Measured properties

composition	unit cell (lab-measured)
CdH5C3NO4 (R-3, 298 K)	a = 17.366 Å, c = 11.443 Å, 11.86 Å³ per atom
Y2Ir2O7 (Fd-3m, powder, 295 K)	a = 10.17 Å
CePdIn4 (Cmcm)	a = 4.535 Å, b = 16.856 Å, c = 7.308 Å
LiRhF6 (R-3, powder, 299 K)	a = 5.02 Å, c = 13.559 Å